Zinc sulfide (ZnS) is known to have a gap of 3.67 eV. Zinc aluminum sulfide (ZnAl2S4) is characterized by a gap of approximately 3.42 eV. Zinc nitride fluoride (Zn2NF) has a 2.8 eV gap. For Li0.95Zn0.05Ge1.95Ga0.05N3, $E_g$ = 3.81 eV. Another example is Zn0.07Cd0.93S, with a gap of approximately 2.5 eV. Consider ZnSe0.5Te0.5, which has a gap of 2.3 eV.